NH4Be2BO3F2
Band gap: 8.12 eV

Ba5(BO3)3F
Band gap: 5.3 eV

SiB3
Band gap: 2.0 eV

YRu2B2C
Band gap: 0 eV

HoB12
Band gap: 0 eV

B12Y
Band gap: 0 eV